Nb₃Cl₈
Energy gap: 1.12 eV

NbAs
Energy gap: 0 eV